LiBa₂InS₄ has an energy gap of 3.05 eV. Li0.8Zn0.2Ge1.8Ga0.2N3 is a wide-gap material. Its energy gap is about 3.54 eV. It takes around 1.54 eV to lift an electron across the energy gap of Li₂CuMo₂O₈. The energy gap in lithium orthotantalate (Li₃TaO₄) amounts to 4.65 eV.